Experimental results

In the laboratory, C9H8N2O (P-1, 293 K) shows a unit cell of 9.82 Å³ per atom.
In the laboratory, Bi2WO6 (Aea2, nanostructure) shows a unit cell of c = 5.459 Å.
In the laboratory, LiAsSe2 (Fm-3m, 100 K) shows a unit cell of a = 5.557 Å.
In the laboratory, CeFe11Ti (I4/mmm) shows a unit cell of a = 8.539 Å, c = 4.78 Å.
According to lab measurements, Sc3TlB (Pm-3m) has a unit cell of a = 4.52 Å, 18.47 Å³ per atom.
In the laboratory, Ag2PbO2 (C2/c) shows a unit cell of 17.34 Å³ per atom.
According to lab measurements, Nd3Tl (Pm-3m) has a unit cell of a = 4.934 Å, 30.03 Å³ per atom.
In the laboratory, PrB2Ru3 (P6/mmm) shows a unit cell of a = 5.532 Å, c = 3.015 Å, 13.32 Å³ per atom.